GaS (P63/mmc): Relative pressure coefficient (1/ν)(dν/dP) of the 292 cm-1 E1g in-plane Raman mode of bulk GaS under hydrostatic pressure (not biaxial strain); positive means stiffening on compression by measurement -> value 2.2 1e-6 per bar